NbRuB is metallic, so its energy gap is 0 eV. For LaPtBN, the energy gap is zero.